The band-gap energy is 0 eV for Pb2Ru2O6.5, 0 eV for EuRu4Sb12, 0 eV for LaRu2Si2, 0.15 eV for RuGe, 0.3 eV for RuSb2 and 0 eV for SrRuO3.